$E_g$(Y6Ge2.5S14) = 1.71 eV. The band gap in SrY₂S₄ amounts to 3.1 eV. For Y₃Ir, the band gap is zero. Yttrium indium oxide exhibits a band gap of approximately 3.8 eV. The band gap of Y₂Ni₇ is 0 eV, as it is metallic. Lithium yttrium tetrafluoride is an insulator whose band gap is around 10.3 eV. The valence and conduction bands of YCuTe₂ are separated by about 0.6 eV. YOs₃B₂ is a metal ($E_g$ = 0 eV). Consider YSeBO₂, which has a band gap of approximately 3.45 eV. Yttrium orthophosphate (YPO₄) has a 8.1 eV band gap.